Tin(II) chloride (SnCl₂) exhibits a bandgap of around 3.9 eV.

BaSn(PO₄)₂'s bandgap is 3.65 eV.

NpRh₂Sn has a bandgap of 0 eV. It is a metal.

CdSnSCl₂ exhibits a bandgap of 2.87 eV.

KSnAsS₅ ($E_g$ = 2.11 eV) is a semiconductor.

What is the bandgap of Pd₂Sn? It has none, as it is a metal.

What is the bandgap of InCuSnS₄? It is 1.52 eV.

What is the bandgap of Pd₂YSn? It has none, as it is a metal.

How wide is the bandgap in SnS1.2Se0.8? It's approximately 1.71 eV.

The bandgap of tin(IV) nitride (Sn₃N₄) is 1.55 eV.